| Material | $E_g$ (eV) |
|---|---|
| CH6BF4N3 | 6.42 |
| Na2HC3N3O3 | 5.06 |
| C18H10Cl2O2S2 | 2.08 |
| benzene (C6H6) | 8.0 |